Table 4. Gap of some solids
Material	$E_g$ (eV)
IrAs2	1.0
Hg3AsS4Cl	2.41
Ba2As2Se5	1.45
Ba2As2S4.8Se0.2	1.92
Ga0.877In0.123As0.112Sb0.888	0.58
In3As1.989P1.011	0.7
AsRh	0
SrCr2As2	0
As0.41P0.59	0.19
AsI3	2.08